| compound | refractive index, measured |
|---|---|
| MnCO3 (R-3c, at 589 nm, along c) | 1.597 |
| SiC (P63mc, at 601.6 nm, in the basal plane, 300 K) | 2.6295 |
| CO2 (Pa-3, film, at 670 nm, 70 K) | 1.398 |
| TlClO4 (Pnma, powder, at 589 nm, greatest principal value) | 1.647 |
| PbI2 (P-3m1, film, 1229 nm, at 588.5 nm, in the basal plane) | 2.994 |
| BeAl2O4 (Pnma, at 589 nm, greatest principal value) | 1.756 |
| Hg2Cl2 (I4/mmm, at 671 nm, along c) | 2.601 |
| HgS (P3221, for light of 10 μm polarised along c, at room temperature) | 2.852 |
| AlInP2 (F-43m, at 1735.21 nm) | 2.9251 |
| BaF2 (Fm-3m, at 2000 nm, 295 K) | 1.4651 |
| HBO2 (P-43n, at 589 nm) | 1.618 |
| RbCoF3 (Pm-3m, powder, at 589 nm) | 1.504 |
| N2H4O3 (Pmmn, powder, at 589 nm, greatest principal value) | 1.635 |
| MgSO9H12 (R3, powder, at 589 nm, in the basal plane) | 1.51 |
| RbTiPO5 (Pna21, at 632.8 nm, greatest principal value) | 1.8889 |
| Al0.363Ga0.637N (P63mc, at 750 nm, along c) | 2.263 |
| GaP (F-43m) | 3.02 |
| SrLaGaO4 (I4/mmm, at 488 nm, in the basal plane) | 2.0189 |
| Mg2.9Fe0.1P2O8 (P21/c, at 589 nm, middle principal value) | 1.544 |
| Sr0.415Ca0.585SiO3 (C2/c, at 656 nm, least principal value) | 1.602 |
| NaNO3 (R-3c, at 589 nm, in the basal plane) | 1.587 |
| NaSbO3 (R-3, at 589 nm, along c) | 1.631 |
| N2H8PtCl6 (Fm-3m, powder, at 589 nm) | 1.835 |
| Li2B4O7 (I41cd, at 633 nm, in the basal plane) | 1.6088 |